| Material | $E_g$ (eV) |
|---|---|
| GaNb₄Se₈ | 0.12 |
| cerium niobate (CeNbO₄) | 3.25 |
| Nb₅Se₄ | 0 |
| NbPbS₃ | 0 |